- P (Cmce, nanostructure, 4 layers): Work function of the gold substrate minus that of a four-layer black phosphorus sheet lying on it (positive means the sheet's is lower); 599 ± 14 meV, against 693 meV for thick flakes, so the work function rises on thinning: value (lab-measured) 599 meV
- InP (F-43m): Ionisation energy of the dilute Be acceptor in InP, i.e. the height of its level above the valence-band edge, taking a band gap of 1.4237 eV; uncertainty 0.3 meV: value (lab-measured) 41.3 meV